Laboratory data

formula	value (measured) [A^3 per formula unit]
GeTe (R3m): Ambient-pressure volume per formula unit of the rhombohedral phase with 50% of the Te replaced by Se, down from 53.55 cubic angstroms in pure GeTe	50.01
NbN (P-6m2, powder): Volume per formula unit of NbN in the NiAs-type structure (anti-NiAs δ' phase, P63/mmc); it is larger than the 20.91 Å^3 measured for WC-type NbN	21.11